Gap
- ZnGaTe2: 1.2 eV
- IrZn2: 0 eV
- MgZn3Te4: 2.4 eV
- ZnAl2Se4: 3.5 eV
- ZnO: 3.35 eV
- Sr2ZnCu2(SeO)2: 2.16 eV
- ZnCe6Si2S14: 1.8 eV
- CeZn3P3: 0.37 eV
- Sr2ZnGe2O7: 4.31 eV
- ZnLu2S4: 3.7 eV